{"formula": "Li10Ge(PS6)2 (P42/nmc, 300 K)", "source": "measured", "unit cell": "a = 8.709 Å, c = 12.617 Å"}
{"formula": "Ge3PbO7 (Pbca)", "source": "measured", "unit cell": "a = 5.27 Å, b = 16.059 Å, c = 14.097 Å, 13.56 Å³ per atom"}
{"formula": "TlC2Br2O (Cmcm)", "source": "measured", "unit cell": "a = 10.31 Å, b = 8.56 Å, c = 15.55 Å, 28.59 Å³ per atom"}
{"formula": "CuCr2O4 (I41/amd, powder)", "source": "measured", "unit cell": "a = 6.033 Å, c = 7.796 Å"}
{"formula": "NiPS (P213)", "source": "measured", "unit cell": "a = 5.539 Å, 14.16 Å³ per atom"}
{"formula": "Li14P2(N2O)3 (P-3, powder)", "source": "measured", "unit cell": "a = 5.688 Å, c = 8.085 Å"}
{"formula": "Zr2Al (I4/mcm, powder)", "source": "measured", "unit cell": "a = 6.854 Å, c = 5.501 Å"}
{"formula": "UGe3 (Pm-3m)", "source": "measured", "unit cell": "a = 4.206 Å"}